## K2TeBr6 (P21/c, powder)
Measured results
unit cell: a = 7.52 Å, b = 7.57 Å, c = 13.04 Å

## AsH9N2O4 (P21/c, 293 K)
Measured results
unit cell: 9.01 Å³ per atom

## K2Cd2S3O12 (P212121)
Measured results
unit cell: a = 10.166 Å, b = 10.208 Å, c = 10.284 Å, 14.04 Å³ per atom

## BaAgBi (P63/mmc)
Measured results
unit cell: a = 4.953 Å, c = 9.146 Å

## Sr3CoIrO6 (R-3c, powder, 4 K)
Measured results
unit cell: a = 9.598 Å, c = 11.138 Å

## Ba4BiIr3O12 (C2/m, 298 K)
Measured results
unit cell: 15.07 Å³ per atom

## H7NO6 (P212121)
Measured results
unit cell: a = 3.436 Å, b = 9.485 Å, c = 14.684 Å, 8.54 Å³ per atom

## CeAu2Bi (P63/mmc, hexagonal P63/mmc, 296 K)
Measured results
unit cell: a = 4.887 Å, c = 9.375 Å

## SrFeSnP3O12 (R-3)
Measured results
unit cell: a = 8.398 Å, c = 22.874 Å, 12.94 Å³ per atom

## Fe0.8Co0.2As2 (Pnnm)
Measured results
unit cell: a = 5.282 Å, b = 5.975 Å

## Y0.95Eu0.05NbO4 (C2/c)
Measured results
unit cell: b = 10.964 Å

## TbAsO4 (I41/amd)
Measured results
unit cell: a = 7.09 Å, c = 6.32 Å